The bandgap in AgInSe₂ amounts to about 1.23 eV. The bandgap of CeCoIn₅ is 0 eV, as it is metallic. How wide is the bandgap in InP? It's approximately 1.35 eV. Eg(In0.91Ga0.09As) = 0.47 eV. Eg(InCuSnS₄) = 1.52 eV. Ga1.4In0.6O3 has a bandgap of approximately 3.98 eV.